Some typical values of the band gap are 2.07 eV for HoFeO3, 3.22 eV for LaNb3O9, 4.0 eV for Li2SnTeO6 and 3.9 eV for ScCuCa0.03O2.